ZnCN2
Bandgap: 4.32 eV

Li0.1Zn0.9Ge1.1Ga0.9N3
Bandgap: 3.1 eV

ThNCl
Bandgap: 3.79 eV

BaZrN2
Bandgap: 1.97 eV